YMo6S8 has no band gap: it is a metal.

Consider La3Ge2S8I, which has a band gap of around 3.1 eV.

SnS1.2Se0.8 is a semiconductor whose band gap is about 1.71 eV.

Sr2InO3CuS is characterized by a band gap of 2.29 eV.

Consider SnS1.62Se0.38, which has a band gap of 1.79 eV.

How wide is the band gap in Cu2CdGeS1.6Se2.4? It's 1.61 eV.